Ga0.90In0.10Se is a semiconductor. Its forbidden gap is approximately 1.92 eV.

Mn₂CoGa has no forbidden gap: it is a metal.

Take the forbidden gap of GaS to be 2.5 eV.

How wide is the forbidden gap in AgGa0.5In0.5Se2? It's 1.4 eV.

What is the forbidden gap of RuGa₂? It is 0.42 eV.

Consider In₃GaAs₄, which has a forbidden gap of about 0.57 eV.